Energy gap
- Cs2CdGe3S8: 3.38 eV
- Li2ZnSnS4: 2.87 eV
- Pb7S2Br10: 2.0 eV
- CdYb2S4: 2.5 eV
- KB3P2S10: 3.49 eV
- Cu3TbS3: 1.62 eV
- AgSbS2: 1.72 eV
- PtSb2: 0.1 eV
- OsSbS: 1.2 eV
- RuSb2: 0.3 eV